| Compound | $E_g$ (eV) |
|---|---|
| AgLaSiS4 (P21/c) | 3.33 |
| CdLa2O2Se2 | 3.3 |